Table 4. Band gap of some solids
Material	Eg (eV)
SrTmCuS3	2.57
TmTe	0.3
Tm2O3	5.4
LaTmS3	1.6
Tm2S3	2.43
Tm(IO3)3	4.1
UPd2In	0
U3Si	0
AlPtU	0
UTeO	0